Measured properties

[measured] BaF2 (Fm-3m): Piezo-optic constant q44 at 3.39 um: the change in inverse optical permittivity (1/n^2) along a [111] uniaxial stress minus that across it, per unit stress, tension positive. Positive means that tension along [111] lowers the index along the axis relative to the transverse one: n_par - n_perp = -(n^3/2) q44 stress: value = 0.99 1e-12 Pa^-1